Reported measurements

## In2FeS4 (Fd-3m, polycrystal)
Experimental results
melting point: 1400 K

## Th5Sn3 (P63/mcm)
Experimental results
melting point: 2073 K

## NdZn (Pm-3m)
Experimental results
melting point: 1196 K

## LiAlCl4 (P21/c, by differential thermal analysis)
Experimental results
melting point: 420 K

## Rb2Sn(AsS3)2 (P-3, powder)
Experimental results
melting point: 755 K

## BaP2 (P21/c)
Experimental results
melting point: 1053 K

## YbCd (Pm-3m)
Experimental results
melting point: 1069 K

## Ca2SiO4 (P63/mmc)
Experimental results
melting point: 2403 K

## CaZn11 (I41/amd)
Experimental results
melting point: 997 K

## Ca2Sn (Pnma)
Experimental results
melting point: 1613 K

## C6H9FO4 (P212121)
Experimental results
melting point: 415 K

## KOH (Fm-3m)
Experimental results
melting point: 679 K

## LaZn2 (Imma)
Experimental results
melting point: 1125 K

## CsI (Pm-3m)
Experimental results
melting point: 905.1 K

## SrF2 (Fm-3m)
Experimental results
melting point: 1750 K

## C3H6O (P21/c)
Experimental results
melting point: 171.6 K

## Tl3AsSe3 (R3m)
Experimental results
melting point: 584 K

## CuZr2 (I4/mmm)
Experimental results
melting point: 1273 K

## MgAg (Pm-3m)
Experimental results
melting point: 1093 K

## Mg2SiO4 (Pnma)
Experimental results
melting point: 2163 K

## TaSi2 (P6422)
Experimental results
melting point: 2313 K

## C10H4N4S4 (P21/c)
Experimental results
melting point: 566 K

## Na3Sb (P63/mmc)
Experimental results
melting point: 1130 K

## Ta2O5 (I41/amd, powder)
Experimental results
melting point: 2156 K

## C6H5I2N (P212121)
Experimental results
melting point: 368 K

## BaGa4Se7 (Pc)
Experimental results
melting point: 1293 K

## C3H8O (P21/c)
Experimental results
melting point: 185 K

## CH4N2O (P-421m)
Experimental results
melting point: 406.2 K

## InI (Cmcm)
Experimental results
melting point: 637.5 K